Experimental results

compound	unit cell (measured)
Ni2Pt7 (Fm-3m)	a = 3.861 Å
Li7NiN4 (P-43n)	a = 9.571 Å, 9.13 Å³ per atom
Gd2In (P63/mmc, powder)	a = 5.413 Å, c = 6.756 Å
Pt2C2O7N9H15 (P-1, 150 K)	9.42 Å³ per atom
CdO (Fm-3m)	a = 4.695 Å, 12.94 Å³ per atom
Cs2O2 (Immm)	b = 6.43 Å, c = 7.517 Å
InAs0.5P0.5 (F-43m, 300 K)	a = 5.973 Å
Hf2Co4P3 (P-62m)	a = 12.056 Å, c = 3.625 Å, 12.67 Å³ per atom